Experimental results

[measured] Cs2NaLaBr6 (P4/nbm): unit cell = c = 11.61 Å
[measured] HoNbO4 (C2/c, powder): unit cell = c = 5.07 Å
[measured] TeO2 (P41212): unit cell = a = 4.81 Å, c = 7.62 Å, 14.7 Å³ per atom
[measured] SnBi4Te7 (P-3m1, powder): unit cell = a = 4.4 Å, c = 23.98 Å